| Crystal | Band gap (eV) |
|---|---|
| Cs3Bi0.8Sb1.2Br9 | 2.45 |
| Bi5O7I | 2.59 |